Table 3. Band gap of some solids
Material	E_g (eV)
Ge10Ir4Y5	0
iridium diselenide (IrSe2)	1.0
SrIr4In2Ge4	0.25
EuIr4In2Ge4	0.26
CuIr2S4	0.15
distrontium iridium tetroxide (Sr2IrO4)	0.62